For HoNiSb, E_g = 0.15 eV. Holmium (Ho) has no band gap: it is a metal. HoFe0.5Cr0.5O3 (E_g = 1.94 eV) is a semiconductor. The band gap in Ho4O4Se3 amounts to 1.34 eV.